Measured properties

| compound | value [K], measured |
|---|---|
| NbFe2 (P63/mmc, polycrystal): Curie temperature (ferromagnetic order, with glassy behaviour below it) with 75% of the Nb in NbFe2 replaced by Hf; undoped NbFe2 is antiferromagnetic below about 16 K | 170 |
| VClO (Pmmn, nanostructure, 4 layers): Approximate temperature of an extra anomaly in the temperature dependence of the first Ag Raman mode of a 4-layer VOCl flake, not reported for the 5-, 12-, 18- and 66-layer flakes of the same study. The authors only tentatively link it to a magnetic compensation temperature; it is not the Neel temperature (about 80 K) | 50 |
| FeB (Pnma, powder): Ferromagnetic Curie temperature of CrB-type (Cmcm) alpha-FeB; the Curie temperature and magnetization are close to those of Pnma beta-FeB, so the change of structure barely shifts them | 580 |
| CeB6 (Pm-3m): Temperature below which the paramagnet enters phase IV (multipolar order, suspected antiferro-octupolar, lasting down to 1 K) in fields under 1 T in Ce0.77La0.23B6, with 23% of Ce replaced by La; undoped CeB6 instead orders antiferroquadrupolarly at 3.3 K and antiferromagnetically at 2.4 K | 1.6 |